As measured, Y4Mo4O11 (Pbam, 293 K) is found to have a unit cell of a = 10.662 Å, b = 15.817 Å, c = 5.652 Å, 12.54 Å³ per atom. As measured, CN2Se2S2O3F3 (P21/c) is found to have a unit cell of 15.96 Å³ per atom. As measured, ScAlMgO4 (R-3m, YbFe2O4 type) is found to have a unit cell of a = 3.245 Å, c = 25.14 Å. As measured, C16H4F6N2S2 (P-1, 93.2 K) is found to have a unit cell of a = 3.744 Å, b = 6.07 Å, c = 15.84 Å. SnS2 (P63mc, 4-layer polytype) was studied experimentally, and its unit cell equals c = 11.812 Å. YbS (Fm-3m) was studied experimentally, and its unit cell equals a = 5.694 Å. As measured, Sn2IF3 (Cmcm) is found to have a unit cell of a = 4.371 Å, b = 13.502 Å, c = 9.34 Å, 22.97 Å³ per atom. Zn0.95Co0.05O (P63mc, doped, wurtzite) was studied experimentally, and its unit cell equals a = 3.261 Å, c = 5.22 Å. AgIn0.95Sn0.05O2 (R-3m, 3-layer polytype) was studied experimentally, and its unit cell equals a = 3.276 Å, c = 18.879 Å. Mn3Al2Si3O12 (Ia-3d, 156 K) was studied experimentally, and its unit cell equals a = 11.608 Å, 9.78 Å³ per atom. As measured, Mn3C (Pnma) is found to have a unit cell of a = 5.08 Å, b = 6.772 Å, c = 4.53 Å. As measured, ZrNiSn (F-43m) is found to have a unit cell of a = 6.099 Å, 18.91 Å³ per atom.